How wide is the band gap in Rb2Sn4S9? It's approximately 2.56 eV.

PuBe13 is a metallic conductor, and has no band gap.

PuPt3 is a metal, with no band gap.

PuRh3 has no band gap: it is a metal.